Band gap
- Cd0.9716Zn0.0284Te: 1.53 eV
- Na6ZnS4: 3.47 eV